Reported measurements

By experiment, one obtains for Ti0.229Zr0.144Hf0.212Mo0.208Cr0.110Co0.097 (Fd-3m, cubic C15 Laves phase) a unit cell of a = 7.501 Å. Measurements on Ag2SO3 (P21/c) yield a unit cell of 14.69 Å³ per atom. Measurements on Mn3O4 (I41/amd) yield a unit cell of a = 5.762 Å, c = 9.439 Å, 11.19 Å³ per atom. Measurements on Na4Co7P6O24 (Cm, 293 K) yield a unit cell of 11.48 Å³ per atom. By experiment, one obtains for HoI3 (R-3, powder) a unit cell of c = 20.817 Å. By experiment, one obtains for LaSb (Fm-3m) a unit cell of a = 6.501 Å. By experiment, one obtains for TaH11C6Cl4O2 (P21/c, 100 K) a unit cell of 12.84 Å³ per atom. By experiment, one obtains for AgBH14C6N2F4 (P21/c, 130 K) a unit cell of 8.70 Å³ per atom.